Measured properties

In the laboratory, UN (Fm-3m, polycrystal, 92.2% dense) shows a unit cell of a = 4.889 Å.
According to lab measurements, CeIrAl4Si2 (P4/mmm, powder, tetragonal KCu4S3 type, 30 K) has a unit cell of a = 4.23 Å, c = 8.01 Å.
According to lab measurements, Be2C (Fm-3m, powder) has a unit cell of a = 4.343 Å.
According to lab measurements, AgBF5 (P4/n) has a unit cell of a = 6.699 Å, c = 4.012 Å, 12.86 Å³ per atom.
According to lab measurements, KPrTe4 (P4/nbm) has a unit cell of a = 6.919 Å.
According to lab measurements, CdF2 (Fm-3m, powder) has a unit cell of a = 5.391 Å.
According to lab measurements, Mg2B2O5 (P-1) has a unit cell of 9.57 Å³ per atom.
In the laboratory, RbMnF4 (P21/c, powder, 288 K) shows a unit cell of b = 7.776 Å.
According to lab measurements, C17H17IN2O3S (P21/c, 123 K) has a unit cell of b = 21.158 Å.
According to lab measurements, Sr3Ti2O7 (I4/mmm, powder, 295 K) has a unit cell of a = 3.899 Å, c = 20.315 Å.
According to lab measurements, BaLi2SiO4 (P63cm, 298 K) has a unit cell of a = 8.1 Å, c = 10.601 Å, 12.55 Å³ per atom.
In the laboratory, KP2H4PtO9 (P-1, 123 K) shows a unit cell of 11.42 Å³ per atom.
According to lab measurements, Ag0.8Sb0.8Cd0.4S2 (C2/c, 295 K) has a unit cell of b = 4.39 Å.
In the laboratory, Fe2N (Pbcn, powder) shows a unit cell of a = 4.423 Å, b = 5.531 Å, c = 4.821 Å.
In the laboratory, Eu0.930Ba0.070O (Fm-3m) shows a unit cell of a = 5.168 Å.
In the laboratory, Mn2.66Rh5B2 (P4/mbm, 295 K) shows a unit cell of a = 9.219 Å, c = 2.878 Å.
In the laboratory, La2Fe2S5 (Cmc21) shows a unit cell of a = 3.997 Å, b = 16.485 Å, c = 11.394 Å, 20.85 Å³ per atom.
In the laboratory, Mn4SiTeCl2O7 (P21/m, 293 K) shows a unit cell of 14.83 Å³ per atom.
According to lab measurements, Fe23B6 (Fm-3m) has a unit cell of a = 10.761 Å, 10.74 Å³ per atom.
According to lab measurements, H9C3IN (P21/c, 295 K) has a unit cell of 10.96 Å³ per atom.
According to lab measurements, C2N4O4S3 (C2/c, 293 K) has a unit cell of b = 8.436 Å.
According to lab measurements, V3Ge (Pm-3n) has a unit cell of a = 4.78 Å, 13.65 Å³ per atom.
In the laboratory, ScClO (Pmmn, 295 K) shows a unit cell of c = 8.161 Å.
In the laboratory, CoTe2 (Pnnm, 293 K) shows a unit cell of a = 5.318 Å, b = 6.319 Å, c = 3.886 Å.
According to lab measurements, Ho3Ni19B10 (C2/m) has a unit cell of 10.37 Å³ per atom.
In the laboratory, Bi4Ti3O12 (Pc, powder, monoclinic B1a1 ferroelectric Aurivillius n=3, B1a1 setting, 293 K) shows a unit cell of a = 5.445 Å, b = 5.409 Å, c = 32.85 Å.
According to lab measurements, CuGaSeTe (I-42d, film) has a unit cell of a = 5.825 Å, c = 11.511 Å.
According to lab measurements, C12H13NO2 (P21/c, 120 K) has a unit cell of 9.06 Å³ per atom.
According to lab measurements, NdFe4As12 (Im-3) has a unit cell of a = 8.309 Å.
In the laboratory, Pb3Fe2WO9 (Fm-3m, partially ordered cubic double perovskite, 280 K) shows a unit cell of a = 7.958 Å.
According to lab measurements, CaV2O5 (Pmmn) has a unit cell of a = 3.6 Å.
According to lab measurements, ThPb (I41/amd) has a unit cell of a = 4.545 Å, c = 11.288 Å, 29.15 Å³ per atom.